Reported measurements

[experimental] TiO2 (I41/amd, powder, along c, 298.15 K): Linear thermal expansion coefficient along the c axis at 298.15 K after the change from anatase to rutile: rutile's own value, against 8.4283e-6 1/K for anatase in the same study (positive is expansion on heating): value = 9.3663 1e-6 1/K
[experimental] Mn3GaN (Pm-3m): Thermal expansion coefficient within the negative-thermal-expansion window, below room temperature, of Mn3GaN with 20% of the Ga replaced by Fe; negative means contraction on heating (undoped: -232.57e-6 per K): value = -12.57 1e-6 1/K
[experimental] LaNbO4 (I41/a, polycrystal, 96% dense): Mean linear thermal expansion coefficient of the tetragonal phase with 25% of Nb replaced by As, between about 100 and 1000 degC, where it shows no transition: value = 8.4 1e-6 1/K
[experimental] LaNbO4 (I41/a, polycrystal, 96% dense): Mean linear thermal expansion coefficient of the tetragonal phase with 20% of Nb replaced by As, above its transition at 156 degC (measured up to 1000 degC): value = 8.2 1e-6 1/K